Reported measurements

compound & method & ionisation energy [eV] \\
\hline
MoS2 (P63/mmc, monolayer, 2H monolayer) & experiment & 6 \\
SnI2 (C2/m, film) & experiment & 5.6 \\
C22H14 (P-1) & experiment & 5 \\
Cu2O (Pn-3m, (111) face, 90 K) & experiment & 5.8 \\
CsSnI3 (Pnma, powder) & experiment & 5.6 \\
Cs2AgBiCl6 (Fm-3m, film) & experiment & 6 \\
Te2Mo (P63/mmc, film, 64.1 nm) & experiment & 4.9 \\
CdTe (F-43m, (110) face) & experiment & 5.8 \\